Laboratory data

MnCuAs (P4/nmm, from the magnetic susceptibility, on a polycrystal) was studied experimentally, and its Néel temperature equals 507 K. LiMnBO3 (P-6, by neutron diffraction) was studied experimentally, and its Néel temperature equals 28.5 K. Co2B2O5 (P-1, by magnetisation and heat capacity, on a single crystal) was studied experimentally, and its Néel temperature equals 45 K. As measured, Ca2CuO3 (Immm, roughly, by muon spin relaxation) is found to have a Néel temperature of 11 K. As measured, TbIrGe2 (Immm, where only one of two Tb sites orders, from the magnetic susceptibility) is found to have a Néel temperature of 10.2 K. As measured, KMnF4 (P21/c) is found to have a Néel temperature of 5.2 K. InPdTm (P-62m, from the specific heat, on a polycrystal) was studied experimentally, and its Néel temperature equals 2.65 K. Mn2As2O7 (C2/m, by magnetic susceptibility) was studied experimentally, and its Néel temperature equals 8.5 K. As measured, SrFeAsF (P4/nmm, in the orthorhombic phase below 180 K, by neutron diffraction, on a powder) is found to have a Néel temperature of 133 K. Ca2MnReO6 (P21/c, in a canted A-type pattern, by magnetisation, on a polycrystal) was studied experimentally, and its Néel temperature equals 121 K. As measured, CaCrO3 (Pnma, by susceptibility and neutron diffraction, on a powder) is found to have a Néel temperature of 90 K. As measured, FeWO4 (P2/c, roughly, by magnetic measurements, on a single crystal) is found to have a Néel temperature of 75 K. As measured, CoCl2 (R-3m) is found to have a Néel temperature of 24.9 K. As measured, HoVO3 (Pnma, of the V moments, by thermal expansion, on a single crystal, for V) is found to have a Néel temperature of 113 K. As measured, EuZnGe (P63/mmc, by heat capacity, on a single crystal) is found to have a Néel temperature of 7.6 K. BaMn2V2O8 (I41/acd, of the Mn moments, for Mn) was studied experimentally, and its Néel temperature equals 37 K. As measured, SmIr2Si2 (I4/mmm, from the specific heat, on a polycrystal) is found to have a Néel temperature of 38.9 K. As measured, CuCrO4 (Cmcm, give or take 0.5, of the Cu moments, by heat capacity, on a powder, for Cu) is found to have a Néel temperature of 8.2 K. Al8Fe4Yb (I4/mmm, roughly, of the Fe moments, for Fe) was studied experimentally, and its Néel temperature equals 140 K. DyNbO4 (C2/c, from the magnetic susceptibility) was studied experimentally, and its Néel temperature equals 1.6 K. As measured, ErB4Rh4 (Ccce) is found to have a Néel temperature of 0.3 K. As measured, La2NiO4 (Cmce, roughly, in a field of 1 T, by SQUID magnetometry, on a single crystal) is found to have a Néel temperature of 320 K. As measured, GdFeAsO (P4/nmm, roughly, of the Fe moments, by electrical resistivity, on a polycrystal, for Fe) is found to have a Néel temperature of 130 K. As measured, CDy2Fe2Si2 (C2/m, roughly, of the Dy moments, by magnetisation and specific heat, for Dy) is found to have a Néel temperature of 26 K.